The valence and conduction bands of Sr2FeNbO6 are separated by 2.06 eV. Ca3GeO exhibits a band gap of 0.8 eV. The band gap in DyCrO3 amounts to around 3.28 eV. For DyV2BiO8, the band gap is 2.66 eV. ScV0.5P0.5O4 is known to have a band gap of 3.46 eV. For Ag2MoO4, Eg = 3.38 eV.